The bandgap of RbEuAsS3 (2.0 eV) is narrower than that of Pb2P2S6 (2.57 eV).

The valence and conduction bands of OsS2 are separated by about 2.0 eV.

What is the bandgap of Rh17S15? It has none, as it is a metal.